[experimental] Ni3TeMo2O11 (C2/m, 293 K): unit cell = 12.08 Å³ per atom
[experimental] Zr3N4 (Pnma, powder): unit cell = b = 3.281 Å
[experimental] Nb0.9Ta0.1S2 (R3m, 3-layer polytype): unit cell = a = 3.332 Å, c = 17.91 Å
[experimental] TlH4C6OF (Pccn, 298 K): unit cell = a = 10.345 Å, b = 19.514 Å, c = 6.392 Å, 12.41 Å³ per atom
[experimental] C8H16Au2CoN8O8 (P-1, 293 K): unit cell = 12.53 Å³ per atom
[experimental] Cs2AgBiBr6 (Fm-3m, powder, cubic double perovskite): unit cell = a = 11.25 Å
[experimental] C10H10IN3O3 (P-1, 173 K): unit cell = a = 7.086 Å, b = 7.461 Å, c = 13.537 Å
[experimental] YbAl10Os2 (Cmcm, 293 K): unit cell = a = 9.101 Å, b = 10.185 Å, c = 9.112 Å, 16.24 Å³ per atom